Laboratory data

Researchers measured Si (Fd-3m, the transverse mass) and found that its electron mass is 0.191 mₑ.